CsCdTbSe3 exhibits a band gap of 2.67 eV. SrTb2S4 is a semiconductor whose band gap is 2.88 eV. For Mo6S8Tb, the band gap is zero. The accepted value for the band gap of KTbSe4 is approximately 1.65 eV. TbTaO4 has a band gap of approximately 4.0 eV. The band gap of OsTa is 0 eV, as it is metallic.